sulfur (S)
Energy gap: 2.6 eV

Cs₂HgSn₃S₈
Energy gap: 2.72 eV

Tl₂Sn(AsS₃)₂
Energy gap: 1.68 eV

SnS0.4Se1.6
Energy gap: 1.41 eV

Y₄Si₃S₁₂
Energy gap: 2.5 eV

NiTa₃S₆
Energy gap: 0 eV

Cu2ZnSn0.5Si0.5S4
Energy gap: 1.7 eV

Tl₃NbS₄
Energy gap: 2.58 eV

Cu2Ga2.4ZnS5.6
Energy gap: 2.3 eV

RuS1.96
Energy gap: 1.38 eV